Some typical values of the band gap are 3.8 eV for Ba3(VO4)2, 3.52 eV for Cu6Si6O18, 3.1 eV for NaVO3, 1.97 eV for Cu2WO4, 2.78 eV for Zn0.24Ga0.76N0.76O0.24 and 2.6 eV for In2O3(ZnO)3.